LuNi₄P₂
Bandgap: 0 eV

Ni₂Mo₃O₈
Bandgap: 1.7 eV

CeAl₃Ni₂
Bandgap: 0 eV

NiC₂(SN)₂
Bandgap: 2.5 eV

RbNi₂Se₂
Bandgap: 0 eV

lanthanum pentanickel (LaNi₅)
Bandgap: 0 eV